BaCuSeF is a semiconductor. Its band gap is 3.0 eV. What is the band gap of BaZrN2? It is approximately 1.97 eV. Ba4Ge3S9Cl2 has a 2.91 eV band gap. The band gap is 1.42 eV in Ag2BaSnSe4, against 1.0 eV in barium digermanide. Barium titanium sulfide (BaTiS3) has a 0.3 eV band gap. CsBaAsS4 is a semiconductor with a band gap of 2.91 eV. What is the band gap of barium fluoride bromide (BaBrF)? It is 8.3 eV. Take the band gap of barium selenide (BaSe) to be 3.7 eV. $E_g$(Ba2ThS6) = 2.46 eV.